Measured properties

formula, source, standard entropy [J/(mol K)]
"NaVO3 (C2/c, 298 K)", measured, 113.8
"Mg (P63/mmc, 298.15 K)", measured, 32.54
"TiS2 (P-3m1, 298.15 K)", measured, 78.21
"Al2SiO5 (Pnma, 298.15 K)", measured, 95.92
"KBO2 (R-3c, 298.15 K)", measured, 80
"Ca (Fm-3m, 298.15 K)", measured, 42.54
"K2CO3 (P21/c, 298.15 K)", measured, 155.5
"UO2F2 (R-3m, 298.15 K)", measured, 135.6